{"formula": "CuH4C6N2Cl2 (P21/c, 298 K)", "source": "lab-measured", "unit cell": "13.65 Å³ per atom"}
{"formula": "KTe3O6F (R-3)", "source": "lab-measured", "unit cell": "a = 9.486 Å, c = 13.774 Å, 16.26 Å³ per atom"}
{"formula": "RbTiAsO5 (Pna21, 295 K)", "source": "lab-measured", "unit cell": "a = 13.26 Å, b = 6.677 Å, c = 10.766 Å, 14.89 Å³ per atom"}
{"formula": "Fe0.5Mn0.5Si (P213)", "source": "lab-measured", "unit cell": "a = 4.523 Å"}